V3Ni is a metal (Eg = 0 eV).

Dinickel phosphide (Ni2P) has no bandgap: it is a metal.

SrNi2P2 has no bandgap: it is a metal.

What is the bandgap of K(NiSe)2? It has none, as it is a metal.